The accepted value for the bandgap of Ag2CO3 is approximately 2.5 eV.

$E_g$(Cd2GeO4) = 3.15 eV.

BaZn(SeO3)2 is a wide-gap material whose bandgap is 3.8 eV.

NbO2F exhibits a bandgap of about 3.2 eV.

HoFeO3 has a bandgap of 2.07 eV.

La2O2SO4 is an insulator whose bandgap is about 5.3 eV.

The bandgap in ZrO2 amounts to about 5.8 eV.

NpBe13 has no bandgap: it is a metal.

NpPt3 is metallic, so its bandgap is 0 eV.

The valence and conduction bands of NiMoO4 (C2/m) are separated by approximately 2.2 eV.